Experimental results

Experiment gives LaNiO2 (P4/mmm, powder, infinite-layer tetragonal, 300 K) a unit cell of a = 3.958 Å, c = 3.363 Å. Experiment gives C10H10FeN4O10 (P-1, 298 K) a unit cell of a = 4.929 Å, b = 6.426 Å, c = 12.281 Å. Experiments find that Ge0.84Sn0.16 (P63/mmc, 4-layer polytype) has a unit cell of a = 4.093 Å, c = 13.397 Å. Experiment gives Ba0.02Pb0.98TiO3 (P4mm) a unit cell of a = 3.899 Å, c = 4.131 Å.